Experiments find that CuH7C4SN2Cl (P21/c, 296 K) has a unit cell of 11.77 Å³ per atom.
Experiments find that Cr2CdSe4 (Fd-3m) has a unit cell of a = 10.74 Å, 22.12 Å³ per atom.
Experiments find that Ca11Pb3C8 (P21/c, 296 K) has a unit cell of 22.05 Å³ per atom.
Experiments find that CuC5O2N3H5Br (P21/c, 100 K) has a unit cell of 11.58 Å³ per atom.
Experiment gives KO3 (I4/mcm) a unit cell of a = 8.597 Å, c = 7.08 Å, 16.35 Å³ per atom.
Experiments find that InHg7S6Cl5 (P-1, 293 K) has a unit cell of 25.02 Å³ per atom.
Experiments find that Ba4LiW2N7 (P2/c) has a unit cell of 18.39 Å³ per atom.
Experiments find that TbSi2Ni10 (P4/nmm) has a unit cell of a = 8.197 Å, c = 4.667 Å, 12.06 Å³ per atom.
Experiment gives MgGeO3 (C2/c, powder, 298 K) a unit cell of a = 9.604 Å, b = 8.937 Å, c = 5.16 Å.
Experiments find that RhSi (P21/c) has a unit cell of a = 4.588 Å, b = 4.568 Å, c = 5.535 Å.
Experiments find that TlAgPSe3 (P21/c) has a unit cell of a = 10.306 Å, b = 12.59 Å, c = 9.57 Å.
Experiments find that Nb3Pt0.05Rh0.95 (Pm-3n) has a unit cell of a = 5.133 Å.
Experiments find that Ba4Ir3O10 (P21/c) has a unit cell of 15.01 Å³ per atom.
Experiment gives SrMg2 (P63/mmc) a unit cell of a = 6.439 Å, c = 10.494 Å, 31.40 Å³ per atom.
Experiment gives C10H2F4O2S (P-1, 120 K) a unit cell of a = 5.802 Å.
Experiment gives C3H5O3N9 (P21/c, 293 K) a unit cell of 9.77 Å³ per atom.